Band-gap energy
- Cu3O4V: 1.17 eV
- strontium hexaluminate: 7.6 eV
- water: 7.4 eV
- praseodymium orthochromite (PrCrO3): 3.2 eV